Reported measurements

- Ga2O3 (C2/m, doped, beta, monoclinic, optical transmittance and reflectance, 300 K): band gap (measured) 4.74 eV
- Ti0.9375V0.0625O2 (I41/amd, diffuse reflectance, 295 K): band gap (measured) 2.91 eV
- Ca2Sb2O7 (Imma, powder, orthorhombic, UV-vis diffuse reflectance): band gap (measured) 4.5 eV
- Al0.8In0.2N (P63mc, film, spectroscopic ellipsometry, in the basal plane, 300 K): band gap (measured) 4.44 eV
- NiO (Fm-3m, film, UV-Vis-NIR absorption edge): band gap (measured) 3.54 eV
- CuInSe2 (I-42d, optical absorption): band gap (measured) 1.05 eV
- BaZrO3 (Pm-3m, powder, cubic perovskite, UV-visible spectroscopy): band gap (measured) 4.8 eV
- CdSe (P63mc, film, optical absorption): band gap (measured) 1.79 eV
- AgGaTe2 (I-42d): band gap (measured) 1.15 eV
- MnPS3 (C2/m, layered MPS3 structure, optical, 5 K): band gap (measured) 2.94 eV
- TbO2 (Fm-3m, powder, fluorite, diffuse reflectance): band gap (measured) 2.0 eV
- GdN (Fm-3m, film, 95 nm, optical absorption): band gap (measured) 0.95 eV
- LaOMnAs (P4/nmm, ceramic, tetragonal, DC resistivity): band gap (measured) 1.07 eV
- FeAsSe (P21/c, Arrhenius slope of resistivity): band gap (measured) 0.6 eV
- Na0.0781Ti0.9219O2 (I41/amd, nanostructure, UV-visible absorption): band gap (measured) 3.3 eV
- AgIn5S8 (Fd-3m, ellipsometry): band gap (measured) 1.84 eV
- Al0.52In0.48P (F-43m, disordered alloy, photocurrent spectroscopy, 300 K): band gap (measured) 2.29 eV
- Bi3O4Cl (C2/c, nanostructure, monoclinic, UV-vis diffuse reflectance): band gap (measured) 2.38 eV
- SrZn2P2 (P-3m1, powder, diffuse reflectance): band gap (measured) 1.7 eV
- NiSb2O6 (P42/mnm, powder, tetragonal trirutile, UV-vis absorption): band gap (measured) 3.2 eV
- GaSe (P63/mmc, film, 1 layer, scanning tunnelling spectroscopy, 77 K): band gap (measured) 3.5 eV
- Ba2Mn2Sb2O (P63/mmc, transport gap: activated c-axis conductivity): band gap (measured) 0.61 eV
- Na2SnO3 (C2/c, powder, diffuse reflectance at room temperature): band gap (measured) 4.2 eV
- Al0.47Ga0.53N (P63mc, room-temperature band-edge photoluminescence peak): band gap (measured) 4.27 eV
- Nb2SnO6 (C2/c, nanostructure, 50 nm): band gap (measured) 2.35 eV
- InSe (R3m, nanostructure, 5 layers, Photoluminescence, 300 K): band gap (measured) 1.47 eV
- GeTe (R3m, distorted rock salt): band gap (measured) 0.6 eV
- Hf2Se3S (P-3m1, optical absorption edge, 300 K): band gap (measured) 1.35 eV
- LaCuSeO (P4/nmm, powder, diffuse reflectance absorption edge (Kubelka-Munk)): band gap (measured) 2.8 eV
- MnSb2Se4 (C2/m, powder, infrared diffuse reflectance): band gap (measured) 0.31 eV
- InSb0.053P0.947 (F-43m, optical absorption (Reihlen 1990 data, 10 K): band gap (measured) 1.26 eV
- K2ZnSe2 (Ibam, powder, diffuse reflectance): band gap (measured) 3.4 eV